Experimental results

Measurements on SnC2(SN)2 (P-1) yield a unit cell of b = 5.665 Å.

Measurements on BaC2 (I4/mmm) yield a unit cell of a = 4.39 Å, c = 7.05 Å.

By experiment, one obtains for Na3PS4 (P-421c, tetragonal) a unit cell of a = 6.952 Å, c = 7.076 Å.

Measurements on Ni0.63Mn0.37 (Fm-3m) yield a unit cell of a = 3.67 Å.

Measurements on Ba3InRu2O9 (P63/mmc, 6-layer polytype, powder, 3.5 K) yield a unit cell of a = 5.795 Å, c = 14.274 Å.

By experiment, one obtains for GdAgZnAs2 (P-3m1) a unit cell of a = 4.22 Å, c = 6.832 Å.

Measurements on CuH10C6N4Cl4 (P-1, 173 K) yield a unit cell of 12.99 Å³ per atom.

Measurements on Eu0.97Ba0.03Cd2As2 (P-3m1, trigonal, CaAl2Si2-type, 300 K) yield a unit cell of a = 4.444 Å, c = 7.358 Å.

By experiment, one obtains for Ba2Zn2ClF7 (P21/m) a unit cell of 15.92 Å³ per atom.

By experiment, one obtains for LiCo2P3O10 (P21/m, 298 K) a unit cell of 11.24 Å³ per atom.

By experiment, one obtains for Zn0.92Pb0.09Cr2Se4 (Fd-3m, doped, cubic spinel, 293 K) a unit cell of a = 10.495 Å.

By experiment, one obtains for Nd2Fe14.95Cr2.05 (R-3m, rhombohedral Th2Zn17-type, hexagonal setting, 300 K) a unit cell of a = 8.565 Å, c = 12.475 Å.

Measurements on GaFeNiO4 (Fd-3m) yield a unit cell of a = 8.296 Å.

By experiment, one obtains for C2H6Zn (P42/mnm, 200 K) a unit cell of a = 6.849 Å, c = 4.182 Å.

Measurements on Tm15S22 (C2/m) yield a unit cell of 22.04 Å³ per atom.

Measurements on Ni3Pb2S2 (R-3m, powder) yield a unit cell of a = 5.591 Å.

By experiment, one obtains for AsS (P21/c, 293 K) a unit cell of 24.95 Å³ per atom.

Measurements on TbRhIn5 (P4/mmm) yield a unit cell of a = 4.599 Å, c = 7.42 Å.

By experiment, one obtains for Ba3Yb2O5H2 (I4/mmm, Ba3Bi2O5I2-type tetragonal, 180 K) a unit cell of a = 4.334 Å, c = 22.72 Å.

Measurements on La3InN (Pm-3m) yield a unit cell of a = 5.11 Å.

Measurements on Cs3Sb2Cl9 (P321) yield a unit cell of a = 7.633 Å, c = 9.345 Å, 33.68 Å³ per atom.

By experiment, one obtains for C15H15N3O2 (P-1, 130 K) a unit cell of a = 8.237 Å, b = 8.499 Å, c = 11.211 Å.

By experiment, one obtains for K2PtS2 (Immm) a unit cell of a = 3.59 Å, b = 7.08 Å, c = 9.37 Å, 23.82 Å³ per atom.

By experiment, one obtains for Cu2GeS3 (Cc) a unit cell of a = 6.44 Å, b = 11.32 Å, c = 6.43 Å.